Yttrium palladium bismuthide and YAG (Y3Al5O12) have bandgaps of 0.1 and 6.5 eV, respectively.

The bandgap in yttrium iridate (Y2Ir2O7) amounts to about 0.4 eV.

Y3Co is a metallic conductor, and has no bandgap.

It takes 4.3 eV to lift an electron across the bandgap of KY(WO4)2.

Al2Y is a metallic conductor, and has no bandgap.